{"formula": "TiCo2Sn (Fm-3m): Spontaneous ferromagnetic moment per formula unit of Co2TiSn at ambient pressure, measured to stay unchanged under applied pressure (compression, not uniaxial stress) up to 1.27 GPa; the value is the moment itself, not a change", "source": "experimental", "value [muB/f.u.]": 1.993}